PtNb
Energy gap: 0 eV

NbBr5
Energy gap: 2.0 eV

BaNbO(IO3)5
Energy gap: 3.64 eV

NbAgSe2O7
Energy gap: 3.12 eV